Experimental results

composition, source, migration barrier [eV]
"CsCl (Pm-3m, for a chlorine vacancy, from 200 to 460 °C, from self-diffusion and ionic conductivity, on a single crystal, for Cl)", measured, 0.34
"Al (Fm-3m, for a jump into a vacancy, for Al)", measured, 0.61
"GaI4Li (P21/c, as the activation energy of local diffusion, from 100 to 400 K, by muon-spin spectroscopy, on a powder, for Li)", measured, 0.268
"TlBr (Pm-3m, an effective barrier for vacancies that may be paired, for Br)", measured, 0.25